What is the band gap of Ce2Ge5Rh3? It has none, as it is a metal. LaRh5 is a metal, with no band gap. $E_g$(Rh2S3) = 0.8 eV. For B4Rh4Sm, the band gap is zero.